The band gap in Cs2FeAgCl6 amounts to around 1.55 eV.

The valence and conduction bands of Gd3WO6Cl3 are separated by 3.65 eV.